Cu2SrGeS4 is a semiconductor with a band gap of 2.8 eV.

It takes approximately 1.74 eV to lift an electron across the band gap of Cu2EuGeSe4.

How wide is the band gap in MnCu2GeSe4? It's about 1.48 eV.

Na8Mn2(Ge2Se6)2 exhibits a band gap of 1.95 eV.

For Cu2ZnSn0.1Ge0.9S4, the band gap is around 2.2 eV.

CeIrGe3 is a metal ($E_g$ = 0 eV).